Table 3. Band gap of some solids
Material	Eg (eV)
sodium niobium oxide (NaNbO₃)	3.4
Na₃In₂P₃	1.27
sodium hexatitanate	3.5
Na0.5Bi2.5Nb2O9	3.46
NaAsS₂	2.23
NaSbTe₂	0.47